Measured properties

## MnH14C5O8 (C2/c, 293 K)
Experimental results
unit cell: 8.76 Å³ per atom

## YZnAsO (P4/nmm, powder)
Experimental results
unit cell: a = 3.943 Å, c = 8.843 Å

## Ba2FeSi2O7 (P-421m, powder, 1.7 K)
Experimental results
unit cell: a = 8.319 Å, c = 5.334 Å

## VH8N2F5 (Pnma, 93 K)
Experimental results
unit cell: a = 6.315 Å, b = 7.636 Å, c = 10.921 Å, 8.23 Å³ per atom

## MgC2O6 (P21/c)
Experimental results
unit cell: 16.00 Å³ per atom

## MoO2 (P21/c)
Experimental results
unit cell: 10.83 Å³ per atom

## CoH9C4NO6 (Pnma, 300 K)
Experimental results
unit cell: a = 8.407 Å, b = 11.71 Å, c = 8.107 Å, 9.50 Å³ per atom

## Sn0.652Pd2.68Ag0.668 (Pm-3m)
Experimental results
unit cell: a = 3.982 Å

## PbAu2 (Fd-3m, powder, 295 K)
Experimental results
unit cell: a = 7.96 Å

## Ca4LaB3O10 (Cm)
Experimental results
unit cell: 13.01 Å³ per atom

## C3H7O3N2 (P21/c, 200 K)
Experimental results
unit cell: 9.32 Å³ per atom

## Cu2ZnSnS4 (P63mc)
Experimental results
unit cell: a = 3.837 Å, c = 6.339 Å